Cd0.245Hg0.755Te
Band gap: 0.14 eV

germanium monotelluride
Band gap: 0.7 eV

Pd5Te
Band gap: 0 eV

Co2Ge3Te3
Band gap: 0.77 eV

MnZnTe2
Band gap: 2.0 eV

PbIn6Te10
Band gap: 1.08 eV